formula	value (experimental) [% of Ga sites]
LaGaO3 (Pnma, powder): Lowest share of Ga replaced by Al, of the 5, 10 and 15% studied, at which LaGaO3 shows the rhombohedral (R-3c) phase already at room temperature, where the Al-free crystal is orthorhombic (Pbnm)	10
GaN (P63mc, film): Solubility limit of B on Ga sites in wurtzite GaN grown by MOVPE at 1000 °C on 6H-SiC: the largest B fraction held in a single phase, with more boron separating as h-BN (a limit under epitaxial growth, not an equilibrium value; B fraction from X-ray diffraction by Vegard's law)	1.5